Gap
- ruthenium dioxide (RuO2): 0 eV
- lead carbonate: 4.4 eV
- lanthanum vanadite (LaVO3): 1.1 eV
- Bi3O4Cl: 2.8 eV